Band gap
- Bi4Cl3IO4: 2.24 eV
- manganese metavanadate: 1.31 eV
- BaZr0.9999Bi0.0001O3: 4.9 eV
- neodymium stannate: 3.5 eV
- silver(I) selenite (Ag2SeO3): 3.72 eV
- Ti0.96Cu0.04O2: 3.06 eV